Cu2Ga2.4ZnS5.6 has a 2.3 eV band gap. CuGa0.95In0.05S2 has a 2.41 eV band gap.